| Compound | Bandgap (eV) |
|---|---|
| potassium calcium niobate | 3.5 |
| Sr₅Nb₄O₁₅ | 4.04 |